What is the band gap of Bi4MoWO12? It is about 2.59 eV. For FeNb2O6, Eg = 2.08 eV. It takes around 2.7 eV to lift an electron across the band gap of YVSe2O8. Take the band gap of Ti0.997V0.003O2 to be 3.16 eV.